| Crystal | Band gap (eV) |
|---|---|
| Si₃N₄ | 5.05 |
| BN (hexagonal) | 5.96 |
| BaYSi₄N₇ | 4.9 |
| Ba₂N | 0 |